Values from experiment

composition	value (measured) [1e-4 1/kbar]
Al2SiO5 (Pnnm): Mean linear compressibility of andalusite's a axis (7.80 A, Pnnm), -(1/a) da/dP, under hydrostatic pressure from 1 bar to 37 kbar (positive: contracts)	3.2